E_g(Cu2ZnSnSe4) = 1.0 eV. The bandgap in NaK3Sn3Se8 amounts to about 2.2 eV. The bandgap of EuCu2SnSe4 (1.55 eV) is narrower than that of BaHgSnS4 (2.77 eV). Another example is TlGaSn2Se6, with a bandgap of about 1.86 eV. NpRh2Sn is metallic, so its bandgap is 0 eV. With a bandgap of 4.0 eV, SrSn0.8Al0.2O3 is a wide-gap material. SnBr2 is characterized by a bandgap of 3.4 eV. The valence and conduction bands of BaSnO3 are separated by 3.1 eV. Ce2Sn5 is metallic, so its bandgap is 0 eV.